Table 7. Forbidden gap of some solids
Material	Eg (eV)
holmium	0
holmium nickel borocarbide	0
rubidium hexaiodoplatinate	1.33
Bi5O7I	2.59